Table 6. Band gap of some solids
Material	$E_g$ (eV)
Cs2SnP2Se6	2.06
Mg2SnS4	2.05
Rb2SnBr5.5I0.5	2.29
SnS0.3Se0.7	0.91
SrPtGe3	0
BaSrTa2(NO2)2	1.95
Sr0.5Rb0.5BiO3	0
strontium (Sr)	0
Li2SrSiS4	3.94
Sr2GeSe4	2.0